| Compound | Band gap (eV) |
|---|---|
| Sr₂MgWO₆ | 3.6 |
| MgZn₃Te₄ | 2.4 |
| LaOMnAs | 1.07 |
| YMn₂O₅ | 1.21 |
| HoMnO₃ | 1.35 |
| MnAl₆ | 0 |